KCu3S2 (Eg = 1.46 eV) is a semiconductor.

The band gap of Cu3PS3Se is 2.06 eV.